Some typical values of the gap are 2.58 eV for C16H22Br6F2N2Sn, 4.96 eV for Rb2HC3N3O3, 0 eV for Nb2AsC and 0 eV for V2GeC.